Laboratory data

| composition | value [meV], experimental |
|---|---|
| TiO2 (P42/mnm): Thermal ionisation energy of the interstitial hydrogen donor in rutile, neutral to singly positive (positive = level below the conduction band edge), uncertainty 1 meV | 10 |
| Ta2FeO6 (P42/mnm, 3 K): Exchange constant J between nearest-neighbour Fe spins within one (001) Fe plane of FeTa2O6, for H = -2J Σ Si·Sj with S = 2 (negative favours antiparallel spins); the exchange between planes is much smaller | -0.04 |
| In2O3 (Ia-3): Rise of the dipole-allowed optical absorption onset over that of pure In2O3 when 10% of the In is replaced by Ga (positive is a blueshift) | 150 |
| SiC (R3m, 15-layer polytype, 77 K): Ga acceptor ionization energy (level above the valence-band top) in 15R-SiC, for the middle one of the three cubic-like Si sites; dilute Ga, about 1e18 cm-3; +/-7 meV | 311 |